| compound | value [× 10⁻⁶ per atm], experimental |
|---|---|
| Pb (Fm-3m, polycrystal, 273 K): relative decrease of a wire's resistivity per atmosphere of hydrostatic pressure (positive means that it falls), at low pressure and 0 °C, corrected for the change of dimensions | 15 |